Measurements on NiCl2 (R-3m, in the basal plane, by a Curie–Weiss fit to susceptibility, on a single crystal) yield a Curie-Weiss temperature of 65 K. Measurements on Ba2NaOsO6 (Fm-3m) yield a Curie-Weiss temperature of -10 K. Measurements on Ni3V2O8 (Cmce, give or take 2, along c, from the magnetic susceptibility, on a single crystal) yield a Curie-Weiss temperature of -19 K. By experiment, one obtains for GdPdBi (F-43m, from the magnetic susceptibility, on a single crystal) a Curie-Weiss temperature of -49.6 K. By experiment, one obtains for Li2Ni(WO4)2 (P-1, roughly, from the magnetic susceptibility, on a polycrystal) a Curie-Weiss temperature of -20 K. Measurements on Cs2AgF4 (Cmce, from the paramagnetic susceptibility) yield a Curie-Weiss temperature of 30 K. Measurements on NaVGe2O6 (C2/c, give or take 5, from the magnetic susceptibility, on a powder) yield a Curie-Weiss temperature of -39 K. Measurements on LaMnO3 (Pnma) yield a Curie-Weiss temperature of 52 K. By experiment, one obtains for CeMg2Cu9 (P63/mmc, a mean over directions, from the magnetic susceptibility, on a single crystal) a Curie-Weiss temperature of -12 K. Measurements on GdSb (Fm-3m, from the high-temperature susceptibility) yield a Curie-Weiss temperature of -31.3 K. By experiment, one obtains for BaNa2Cu(VO4)2 (C2/c, roughly, by magnetic susceptibility, on a polycrystal, for Cu) a Curie-Weiss temperature of -3 K. By experiment, one obtains for Ag2Ge2Pr (I4/mmm, in the basal plane, with the field along [100], from the magnetic susceptibility, on a single crystal) a Curie-Weiss temperature of 22 K.